Na₂CuSbS₃'s band gap is about 1.8 eV.

The conduction band of SbSI lies 1.84 eV above its valence band.